formula & method & static permittivity \\
\hline
EuVO4 (I41/amd, polycrystal) & experiment & 11.6 \\
BaTiO3 (P4mm, in the basal plane) & experiment & 1980 \\
BaO (Fm-3m) & experiment & 31.1 \\
BP (F-43m) & experiment & 11 \\
SrWO4 (I41/a, powder) & experiment & 8.6 \\
AlP (F-43m) & experiment & 9.8 \\
Ca4ErB3O10 (Cm, along a) & experiment & 9.5 \\
YbTiTaO6 (Pbcn, 94% dense) & experiment & 19.3 \\
Bi12GeO20 (I23) & experiment & 38.7 \\
EuTiO3 (I4/mcm, perovskite, 10 K) & experiment & 405 \\
CaWO4 (I41/a, along c, 4 K) & experiment & 8.794 \\
BeO (P63mc, 293 K) & experiment & 7.35 \\